| Material | Band-gap energy (eV) |
|---|---|
| LiLa3SnS7 | 2.4 |
| HgCr2S4 | 1.4 |
| Cs2HgSn3S8 | 2.72 |
| CuSSe | 0 |
| AgInS2 (chalcopyrite) | 1.9 |
| NaZrCuS3 | 1.4 |
| BaPS3 | 4.3 |
| TaS3 | 0.14 |
| CaCe2S4 | 2.15 |
| SrEr2S4 | 3.54 |